Table 4. Band gap of some solids
Material	$E_g$ (eV)
C14H10	3.9
rubidium graphite (RbC8)	0
Al4SiC4	2.5
LaPd2B2C	0